Laboratory data

SrMgF4 (P21, 298 K) by measurement -> unit cell 13.31 Å³ per atom
Cu0.25Co0.75Fe2O4 (Fd-3m, 298 K) by measurement -> unit cell a = 8.393 Å
K2HgBr2N2O12 (Pnnm) by measurement -> unit cell a = 7.254 Å, b = 14.17 Å, c = 5.656 Å, 15.30 Å³ per atom
NiH4C2S4N2 (P21/c) by measurement -> unit cell 14.79 Å³ per atom
Lu2SnC (P63/mmc) by measurement -> unit cell a = 3.514 Å, c = 15.159 Å
KFe3H6Se2O14 (R-3m, 183 K) by measurement -> unit cell a = 7.39 Å, c = 17.498 Å, 10.61 Å³ per atom
C3H3O2 (P21/c, 113 K) by measurement -> unit cell 9.20 Å³ per atom
W (Im-3m, powder) by measurement -> unit cell a = 3.165 Å
Ag0.955Lu0.045 (Fm-3m) by measurement -> unit cell a = 4.109 Å
Sr5P3BrO12 (P63/m, 293 K) by measurement -> unit cell a = 9.972 Å, c = 7.214 Å, 14.79 Å³ per atom
C3H5O3 (C2, 296 K) by measurement -> unit cell 9.23 Å³ per atom
Cs2UGe2O9 (P21/c, 296 K) by measurement -> unit cell 18.89 Å³ per atom
PrMnSi (P4/nmm) by measurement -> unit cell c = 7.307 Å
Tb3Si2Ni (Pnma, polycrystal, 298 K) by measurement -> unit cell a = 11.308 Å, b = 4.131 Å, c = 11.225 Å
In(GaAu)2 (P63/mmc, powder) by measurement -> unit cell a = 4.205 Å, c = 12.967 Å
EuAl2Ge (Pnma, powder) by measurement -> unit cell a = 7.294 Å, b = 4.306 Å, c = 11.237 Å